Table 6. Band gap of some solids
Material	Eg (eV)
CuLaPbS3	1.5
Ti0.99Cu0.01O2	3.08
Cu2ZnSn0.8Si0.2Se4	1.3
Cu6Ge6O24H12	3.76